Table 6. Band gap of some solids
Material	Eg (eV)
Al2(FeSi)3	0.18
Sr2FeGe2S6O	2.24
triiron tetraselenide	0
Hf3Fe(CuS4)2	0.22
K0.8Fe1.6Se2	0.5
ferrous niobate	2.08